Measured properties

Mg3Al2Si3O12 (Ia-3d) | experimental | unit cell a = 11.46 Å, 9.4 Å³ per atom
Gd2CBr (P63/mmc, powder) | experimental | unit cell c = 14.21 Å
Mn3Ir (Pm-3m, L12 ordered cubic) | experimental | unit cell a = 3.78 Å
C5H6NO4S (P-1) | experimental | unit cell 10.5 Å³ per atom
Cs2ZnSn3Se8 (P212121, 293 K) | experimental | unit cell a = 7.81 Å, b = 12.65 Å, c = 18.37 Å, 32.4 Å³ per atom
Rb2VCuS4 (Fddd) | experimental | unit cell a = 5.45 Å, b = 13.31 Å, c = 23.43 Å
RbAg3Se2 (C2/m) | experimental | unit cell 24.8 Å³ per atom
C5H7O6N11 (P-1, 150 K) | experimental | unit cell 10.0 Å³ per atom
TmInAg2 (Fm-3m) | experimental | unit cell a = 6.87 Å, 20.2 Å³ per atom
FeC4N8H4 (Cmcm, 293 K) | experimental | unit cell a = 15.2 Å, b = 7.2 Å, c = 6.67 Å, 10.7 Å³ per atom
ScH3C3O6 (R-3c, 293 K) | experimental | unit cell a = 10.73 Å, c = 8.99 Å, 11.5 Å³ per atom
K2AgC3S3N3 (P21/c, 213 K) | experimental | unit cell 21.1 Å³ per atom